NaBiMoWO₈ has a band gap of around 3.24 eV. For Na₂W₄O₁₃, the band gap is approximately 3.1 eV. Take the band gap of NaFe(WO₄)₂ to be 2.3 eV. Mo0.91W0.09Te2 exhibits a band gap of approximately 0.98 eV. The band gap of Cu₃O₄V is around 1.17 eV. For V₃N, the band gap is zero.